Table 8. Bandgap of some solids
Material	Eg (eV)
Sr2ZnGe2OS6	3.3
SrZn2P2	1.7
BaSrInO3F	4.08
Ag2SrSiS4	2.08
strontium orthovanadate	3.75
strontium yttrium niobate	3.9